Table 1. Band gap of some solids
Material	E_g (eV)
MgSrSnSe4	1.8
Tl0.9In0.9Sn0.1Se2	1.66